| Crystal | Bandgap (eV) |
|---|---|
| BaGa4Se7 | 2.64 |
| InCuSeS | 1.2 |
| Al0.66In1.34Se3 | 2.2 |
| NdSe | 0 |
| CaSe | 3.85 |
| PbSe0.5Te0.5 | 0.3 |
| Ga2GeSnSe6 | 1.98 |
| Ga2Se3 (sphalerite) | 1.98 |
| TlSbSe2 | 0.82 |
| La3Se4Cl | 1.75 |